| Crystal | Band-gap energy (eV) |
|---|---|
| NaFe(WO4)2 | 2.3 |
| BiYWO6 | 2.71 |
| Cu2WO4 | 1.97 |
| CsZr0.5W1.5O6 | 3.5 |
| W3P | 0 |
| CsAl0.33W1.67O6 | 3.5 |